Measurements on Ba3Cr2O8 (C2/c, powder, monoclinic Jahn-Teller distorted phase, 4 K) yield a unit cell of a = 9.899 Å, b = 5.722 Å, c = 14.615 Å. By experiment, one obtains for Gd0.9Bi0.1FeO3 (Pnma) a unit cell of a = 5.605 Å. By experiment, one obtains for C10H5Ag2N3O4 (Cc, 298 K) a unit cell of 11.31 Å³ per atom. Measurements on Ca5(PO4)3OH (P63/m, powder, hexagonal apatite, 300 K) yield a unit cell of a = 9.417 Å, c = 6.884 Å. Measurements on Hf0.202Zr0.798SiO4 (I41/amd) yield a unit cell of a = 6.583 Å, c = 5.964 Å. Measurements on Cd0.875Zn0.125S (P63mc) yield a unit cell of a = 4.118 Å, c = 6.635 Å. By experiment, one obtains for NaSr4B3N6 (Im-3m) a unit cell of a = 7.568 Å, 15.48 Å³ per atom. Measurements on C3H2O2N6 (P212121, 100 K) yield a unit cell of a = 5.452 Å, b = 6.147 Å, c = 17.483 Å, 11.27 Å³ per atom.